LuRhO₃ ($E_g$ = 2.2 eV) is a semiconductor. LuB₂C₂ has a band gap of 0 eV. It is a metal. What is the band gap of PrLuSe₃? It is approximately 1.56 eV. The accepted value for the band gap of LiGaSiS₄ is about 4.11 eV. Li0.8Zn0.2Ge1.8Ga0.2N3 is a wide-gap material. Its band gap is 3.54 eV. The band gap of Li₂GeO₃ is about 6.0 eV. Li₂IrO₃'s band gap is 0.34 eV. LiBa₂GaS₄ has a 3.54 eV band gap. LiInTe₂ possesses a band gap of approximately 1.5 eV. Li₂CO₃ ($E_g$ = 7.5 eV) is an insulator.